Laboratory data

| composition | unit cell, experimental |
|---|---|
| C9H4N2SeTe (P-1, 296 K) | 13.64 Å³ per atom |